The bandgap in InBr amounts to about 2.13 eV. Pb3.0SBr1.2I2.8 is a semiconductor whose bandgap is about 2.26 eV. Going from CsHgBr3 to Ba1.812H2.618Br, the bandgap rises from 3.0 eV to 3.1 eV. CuTeBr is known to have a bandgap of approximately 1.4 eV. SbSBr has a bandgap of around 2.22 eV. TlPb2Br0.5I4.5 has a 2.39 eV bandgap. Consider PbBiO2Br, which has a bandgap of 2.47 eV. BiTeBr has a bandgap of around 0.62 eV. CuBr has a bandgap of approximately 2.99 eV.